The band gap is 1.96 eV for BaHf0.64Zr0.36S3 and 1.6 eV for Cu3DyS3.